Table 4. Band gap of some solids
Material	E_g (eV)
Cs3Bi0.96Sb1.04Br9	2.47
Cs3Bi2Br4.48Cl4.52	2.78
CsBi2	0
Cs2Sn2S6	2.44